Table 5. Energy gap of some solids
Material	Eg (eV)
Ir3La7	0
LaAl2Ge2	0
LaF3	9.7
LaI2	0
Li2CdGeSe4	2.5
Li2In2SiS6	3.61